HfS0.4Se1.6 is known to have an energy gap of about 1.35 eV.

FeTa3S6 is a metal, with no energy gap.

With an energy gap of 2.23 eV, GeSnS3 is a semiconductor.

For K2Cu2ThS4, the energy gap is about 2.17 eV.

Ba2As2S5 ($E_g$ = 2.02 eV) is a semiconductor.

Ti2CuS4 is a metal, with no energy gap.

For calcium thioaluminate (CaAl2S4), $E_g$ = 4.63 eV.

CoNb3S6 is metallic, so its energy gap is 0 eV.

PbTe0.6Se0.35S0.05 is characterized by an energy gap of 0.31 eV.

SmMo6S8 is a metal, with no energy gap.